Bandgap
- PdCoO₂: 0 eV
- CdSiO₃: 5.1 eV
- Rb₂LiVO₄: 3.8 eV
- AgIO₃: 3.4 eV
- LiInO₂: 4.0 eV
- CsAu(IO₃)₄: 2.6 eV
- BaTeO₃ (P21/m): 3.7 eV
- NaVO₃: 3.1 eV
- HfO₂: 5.8 eV
- BaZn(SeO₃)₂: 3.8 eV